Take the band gap of Ga(IO3)3 to be approximately 3.94 eV.

Ga3Zr5 is a metallic conductor, and has no band gap.

How wide is the band gap in Sr2GaNbO6? It's 3.8 eV.

The conduction band of BaCu3GaS4 lies about 2.2 eV above its valence band.

GaN is characterized by a band gap of approximately 3.4 eV.

The band gap of Ir2Ga9 is 0 eV, as it is metallic.